The band gap is 3.04 eV in Cu₂SrSiS₄, against 2.57 eV in SrTmCuS₃.